BaTi4O9
Band gap: 3.7 eV

Sr4Ta2O9
Band gap: 4.81 eV

TaAgSe2O7
Band gap: 3.55 eV

MgSiO3
Band gap: 8.8 eV

K0.5Bi0.5TiO3
Band gap: 3.01 eV

RbAu(IO3)4
Band gap: 2.5 eV